The conduction band of Zn0.88Mn0.12Te lies around 2.32 eV above its valence band. Take the bandgap of holmium manganite (HoMnO3) to be 1.35 eV.